Laboratory data

[measured] Zr2Ni0.1Fe0.9 (I4/mcm): unit cell = a = 6.391 Å, c = 5.563 Å
[measured] Ta0.9W0.1Se2 (R3m, 3-layer polytype): unit cell = a = 3.422 Å, c = 19.186 Å
[measured] Cr3B7IO13 (F-43c): unit cell = a = 12.214 Å, 9.49 Å³ per atom
[measured] Li2H6C6O7 (P-1, 300 K): unit cell = 9.20 Å³ per atom
[measured] Cr0.54Re0.46O2 (P42/mnm, 293 K): unit cell = a = 4.609 Å, c = 2.914 Å
[measured] ScGaPd2 (Fm-3m): unit cell = a = 6.346 Å
[measured] SiB3 (Imma, powder, 295 K): unit cell = a = 8.39 Å, b = 12.564 Å, c = 6.213 Å
[measured] C10H6Br2CuI4N2 (P21/c, 293 K): unit cell = b = 8.569 Å
[measured] GdAl8SiAu4 (I4/mmm): unit cell = a = 5.979 Å, c = 28.627 Å
[measured] V6Fe4Cu3O24 (P-1): unit cell = 12.48 Å³ per atom
[measured] C16H12N2NiO8S4 (P-1, 173 K): unit cell = 11.45 Å³ per atom
[measured] YbPt3 (Pm-3m): unit cell = a = 4.04 Å, 16.48 Å³ per atom
[measured] NiGe2 (Cmce): unit cell = a = 10.83 Å, b = 5.763 Å, c = 5.762 Å
[measured] Sc0.85V0.15N0.81O0.16 (Fm-3m, along c): unit cell = a = 4.484 Å
[measured] C20H36N2O4 (P-1, 180 K): unit cell = a = 5.477 Å, b = 6.909 Å, c = 15.21 Å
[measured] In4Sn3O12 (R-3, powder, rhombohedral fluorite-derived M7O12, hexagonal setting, 300 K): unit cell = a = 9.46 Å, c = 8.858 Å
[measured] Ca3Al2H6SO8F8 (C2/c): unit cell = 10.66 Å³ per atom
[measured] Ba2MgWO6 (Fm-3m, 300 K): unit cell = a = 8.112 Å
[measured] CH5N6Cl (P21/c, 153 K): unit cell = 10.51 Å³ per atom
[measured] NaBeSb (P63/mmc): unit cell = a = 4.144 Å, c = 9.32 Å, 23.10 Å³ per atom
[measured] CaCuSb (P63/mmc): unit cell = a = 4.451 Å, c = 8.146 Å, 23.29 Å³ per atom
[measured] Zn0.8808Fe0.1192S (P63mc): unit cell = c = 6.267 Å
[measured] LaPd2Al2 (P4/nmm, powder, tetragonal CaBe2Ge2 type): unit cell = a = 4.439 Å, c = 9.915 Å
[measured] Mn3Ga4P6H12O30 (P21/c, 295 K): unit cell = 10.62 Å³ per atom